Indium sesquioxide (Eg = 2.8 eV) is a semiconductor.

Consider indium(II) telluride, which has a gap of approximately 0.22 eV.